Some typical values of the band gap are 0.26 eV for BaBiTe₃ and 3.75 eV for Zn₂Te₃O₈.